How wide is the band gap in RbAu(IO₃)₄? It's about 2.5 eV.

$E_g$(rubidium fluoride (RbF)) = 10.3 eV.

With a band gap of approximately 3.35 eV, RbTiPO₅ is a wide-gap material.

The valence and conduction bands of rubidium hexabromotellurate(IV) are separated by 2.19 eV.